The band gap is 0.9 eV for AgAsSe₂ and 2.5 eV for Cu₂OSeO₃.